Measured properties

formula & method & unit cell \\
\hline
In0.96Sn0.04 (I4/mmm, 78 K) & experiment & c = 4.98 Å \\
Ba2Li2P12Pb7O40 (P-1, 296 K) & experiment & 14.0 Å³ per atom \\
C4H10Cl2CuN10 (P-1, powder, 295 K) & experiment & a = 5.16 Å, b = 6.32 Å, c = 8.99 Å \\
CeIr2 (Fd-3m) & experiment & a = 7.58 Å \\